Discandium trisulfide possesses an energy gap of 2.8 eV.

The energy gap is 3.09 eV in K₂BaSnS₄, against 2.5 eV in gallium monosulfide.

With an energy gap of 0.2 eV, Bi2Te1.584S1.416 is a narrow-gap material.

The energy gap of Li₂Mg₂Ge₂S₆ is 3.18 eV.

What is the energy gap of C₁₈H₁₄N₂O₂S₂? It is 2.46 eV.